Table 6. Band gap of some solids
Material	$E_g$ (eV)
Na8Si46	0
Na3InP2	1.37
NaFe(WO4)2	2.3
Na3VS4	2.1
Na3Sb	1.1
Na2ZnSnS4	3.1